CuAl is a metallic conductor, and has no band gap. PdAuScAl has no band gap: it is a metal. For Al₂Te₃, E_g = 2.5 eV. Take the band gap of Ag₂GeO₃ to be approximately 1.8 eV. Cu0.8Ag0.2In5S8 possesses a band gap of about 1.34 eV. Consider LiAg₃(RuO₃)₂, which has a band gap of approximately 0.1 eV. CsAgTeS₃ is known to have a band gap of 2.4 eV. AgBiI₄ is characterized by a band gap of 1.72 eV. It takes approximately 2.2 eV to lift an electron across the band gap of Cs₂AgF₄. AgMg₃ is a metal (E_g = 0 eV).